The band gap of AgSbO₃ (ilmenite) is around 2.4 eV.

With a band gap of 0.35 eV, BaGa₂Sb₂ is a narrow-gap material.

The band gap of Cs₃Sb₂Cl₉ is around 3.0 eV.

SbO₂ has a 3.26 eV band gap.

The conduction band of InSb lies 0.17 eV above its valence band.

CaSb₂ is a metallic conductor, and has no band gap.

The conduction band of AlSb lies 1.6 eV above its valence band.

For SbTa₃, the band gap is zero.

Another example is Rb₇Sb₃Cl₁₆, with a band gap of approximately 3.27 eV.

E_g(Sm₄GaSbS₉) = 2.23 eV.